KReF6 (P-4c2, powder) by measurement -> unit cell a = 5.044 Å, c = 10.09 Å
BaCoO3 (P63/mmc, powder) by measurement -> unit cell a = 5.645 Å, c = 4.752 Å